Reported measurements

compound	value (lab-measured) [cm-1 per unit Sb fraction]
InSb (F-43m, film): Slope of the InAs-like TO phonon frequency with Sb fraction y in relaxed As-rich InAs(1-y)Sb(y), y up to 0.23, from 217.4 cm-1 at InAs; negative means the mode softens with more Sb and stiffens as As replaces Sb	-27